The forbidden gap is 9.0 eV for MnF₂, 0 eV for MnAl₆, 2.5 eV for MnCr₂O₄, 0.7 eV for Mn₁₅Si₂₆, 3.5 eV for Mn₄Ta₂O₉ and 1.8 eV for Sr2Ti0.6Mn0.4O4.